Table 8. Band gap of some solids
Material	Eg (eV)
AgSbO₃ (ilmenite)	2.4
Cu0.2Ag0.8InTe2	0.93
AgBiSe₂	0.6
Ag₈SiSe₆	0.97
Ag₂S (monoclinic)	1.0
AgCl	3.2